{"formula": "POF2Cl (Pnma, 120 K)", "source": "measured", "unit cell": "a = 13.243 Å, b = 5.595 Å, c = 9.918 Å"}
{"formula": "NdFeAsO (P4/nmm, powder, 293 K)", "source": "measured", "unit cell": "a = 3.971 Å, c = 8.566 Å"}
{"formula": "Ca2H2S2O7 (Pbcn)", "source": "measured", "unit cell": "a = 10.663 Å, b = 6.484 Å, c = 9.812 Å, 13.05 Å³ per atom"}
{"formula": "Sr3Ir4Sn4 (I-43m)", "source": "measured", "unit cell": "a = 8.079 Å"}
{"formula": "Sc2SiIr5B2 (P4/mbm)", "source": "measured", "unit cell": "a = 9.227 Å, c = 3.069 Å"}
{"formula": "MnPt5P (P4/mmm, anti-CeCoIn5-type tetragonal)", "source": "measured", "unit cell": "a = 3.896 Å, c = 6.931 Å"}
{"formula": "SrSiO3 (C2/c, 293 K)", "source": "measured", "unit cell": "14.87 Å³ per atom"}
{"formula": "LaAu0.947Sb2 (P4/nmm)", "source": "measured", "unit cell": "a = 4.436 Å, c = 10.455 Å"}
{"formula": "Cs4Ti3S14 (C2/c, 153 K)", "source": "measured", "unit cell": "a = 21.329 Å, b = 8.415 Å, c = 13.678 Å"}
{"formula": "LaY3Ni14 (P63/mmc)", "source": "measured", "unit cell": "a = 4.99 Å, c = 24.275 Å"}
{"formula": "H3CN2O (C2/c, 295 K)", "source": "measured", "unit cell": "8.55 Å³ per atom"}
{"formula": "SnO (P4/nmm)", "source": "measured", "unit cell": "a = 3.802 Å, c = 4.836 Å, 17.48 Å³ per atom"}
{"formula": "(NH4)2OsBr6 (Fm-3m, 80 K)", "source": "measured", "unit cell": "a = 10.307 Å"}
{"formula": "C5H7F3NO2V (P-1, 93 K)", "source": "measured", "unit cell": "9.55 Å³ per atom"}
{"formula": "C10H5Cl4NS2 (P21, 303 K)", "source": "measured", "unit cell": "15.28 Å³ per atom"}
{"formula": "CH (P21/c, 296 K)", "source": "measured", "unit cell": "8.82 Å³ per atom"}
{"formula": "Ni0.988Ge0.996Al0.016 (Pnma)", "source": "measured", "unit cell": "a = 5.385 Å, b = 3.441 Å, c = 5.811 Å"}
{"formula": "LuSeFO3 (P-1)", "source": "measured", "unit cell": "a = 6.449 Å, b = 6.844 Å, c = 4.28 Å"}
{"formula": "NdAgZnAs2 (P-3m1)", "source": "measured", "unit cell": "a = 4.27 Å, c = 6.889 Å"}
{"formula": "TlC4O2F2 (P-1, 293 K)", "source": "measured", "unit cell": "13.59 Å³ per atom"}
{"formula": "Sr2DyRuO6 (P21/c, powder)", "source": "measured", "unit cell": "a = 5.778 Å, b = 5.797 Å"}
{"formula": "Na2Ca3Ta2O9 (R32, 293 K)", "source": "measured", "unit cell": "a = 5.697 Å, c = 23.523 Å, 13.77 Å³ per atom"}
{"formula": "PrSi (Pnma, FeB-type orthorhombic, Pnma setting)", "source": "measured", "unit cell": "a = 8.24 Å, b = 3.942 Å, c = 5.921 Å"}
{"formula": "Zn0.72Mg0.28Se (P63mc)", "source": "measured", "unit cell": "a = 4.054 Å"}
{"formula": "LiBH8C6O6 (P21, 293 K)", "source": "measured", "unit cell": "10.10 Å³ per atom"}
{"formula": "Mo9Se11 (P63/m, 293 K)", "source": "measured", "unit cell": "a = 9.42 Å, c = 12.123 Å, 23.29 Å³ per atom"}
{"formula": "Ba2Zr6BCl17 (I4/m)", "source": "measured", "unit cell": "a = 11.473 Å, c = 9.881 Å, 25.01 Å³ per atom"}
{"formula": "YNiSn (Pnma, powder)", "source": "measured", "unit cell": "a = 7.104 Å, b = 4.444 Å, c = 7.666 Å"}
{"formula": "C4H3ClCuN2 (P21/c, 296 K)", "source": "measured", "unit cell": "11.96 Å³ per atom"}
{"formula": "TbMnPO (P4/nmm)", "source": "measured", "unit cell": "a = 3.92 Å, c = 8.485 Å"}
{"formula": "Rb2LiC3S3O9F9 (P21/c, 293 K)", "source": "measured", "unit cell": "15.88 Å³ per atom"}
{"formula": "LiB3H11N (Cc, 200 K)", "source": "measured", "unit cell": "9.41 Å³ per atom"}